Another example is SrBiClO2, with a band gap of about 3.5 eV.

Bi2InNbO7 possesses a band gap of 2.7 eV.

BiB2O4(OH) (Eg = 4.28 eV) is a wide-gap material.

What is the band gap of Ti4MnBi2? It has none, as it is a metal.